How wide is the bandgap in EuScCuS3? It's around 1.63 eV. Mg(ScS2)2 is characterized by a bandgap of 3.0 eV.